Table 5. Bandgap of some solids
Material	$E_g$ (eV)
Cu3ScS3	1.86
Cu2GeS0.6Se2.4	1.07
SiSn2S4	2.0
BaPrCuS3	2.1
Cu2Tl2SnS4	1.4
Ce2SiS5	2.34